The gap is 0.08 eV for Ag2SnTe3, 1.86 eV for Ba2ThCu2S5, 0 eV for B6Th, 2.17 eV for K2Cu2ThS4, 0 eV for ThNi2Al3 and 1.45 eV for ThTeO.